[experimental] Co (Fm-3m): Mean electron count per atom at which the 0 K saturation moment of metastable fcc Co-Cu solid solutions, which falls as Cu is added, approaches zero (pure Co is 27 and pure Cu 29, so about 90 at.% Cu): value = 28.8 electrons per atom